Bandgap
- C₇H₈N₂O₂: 2.49 eV
- LaZrO₂N: 2.8 eV
- BeGeN₂: 4.9 eV
- VN: 0 eV